$E_g$(Li2MnSn3S8) = 1.28 eV.

Consider lithium barium fluoride (LiBaF3), which has a band gap of 9.8 eV.